Table 8. Band-gap energy of some solids
Material	Eg (eV)
rubidium tetrachloroaurate(III) (RbAuCl4)	2.37
C8H6Cl2N2	3.8